Experimental results

Q: What unit cell has been measured for AgGaAs2O7 (P21/c, NaAlAs2O7 type, monoclinic, P21/c setting, 293 K)?
A: a = 7.05 Å, b = 8.37 Å, c = 9.73 Å.

Task: give the experimental result for Li8Pb3 (R-3m).
Answer: unit cell a = 4.76 Å, c = 32.05 Å, 19.0 Å³ per atom